Table 8. Band gap of some solids
Material	Eg (eV)
thorium(IV) nitride	1.7
AgTh2	0